The band gap is 2.2 eV for CsCuS₆, 3.0 eV for BaCuSeF, 1.86 eV for Sr₂GaO₃CuSe, 1.52 eV for InCuSnS₄, 2.2 eV for Cu₆PS₅Br, 1.68 eV for copper gallium selenide, 1.5 eV for distrontium copper trioxide (Sr₂CuO₃), 1.32 eV for Ba₃In₂Cu₂Se₂O₅, 3.5 eV for copper scandium oxide and 1.97 eV for Cu₂WO₄.